Measured properties

Q: What unit cell has been measured for Sc2W3O12 (Pbcn, 100 K)?
A: a = 13.32 Å, b = 9.591 Å, c = 9.682 Å, 18.19 Å³ per atom.